Laboratory data

composition, source, work function [eV]
"Co (Fm-3m, film, (001) face)", experimental, 4.72
"Rh (Fm-3m, (111) face)", experimental, 5.6
"La0.7Sr0.3MnO3 (R-3c, surface, perovskite, 300 K)", experimental, 4.9
"W (Im-3m, surface, (310) face)", experimental, 4.6
"Ti (P63/mmc, (0001) face)", experimental, 4.6
"C (P63/mmc, surface, graphite)", experimental, 4.7
LaMnSi (P4/nmm), experimental, 3.2
"GaSe (R-3m, film, 1 layer)", experimental, 4.1
"C (P63/mmc, monolayer, graphene monolayer)", experimental, 4.4
"Nb (Im-3m, film, 295 K)", experimental, 4.3